| Compound | Energy gap (eV) |
|---|---|
| UGa₃ | 0 |
| UAsTe | 0 |
| U₃Au₃Sn₄ | 0 |
| UPt₃ | 0 |
| UAl₂Si₂ | 0 |
| UIrGe | 0 |
| UB₄ | 0 |
| UIr₃B₂ | 0 |
| UGe₂ | 0 |
| U₃Si₂ | 0 |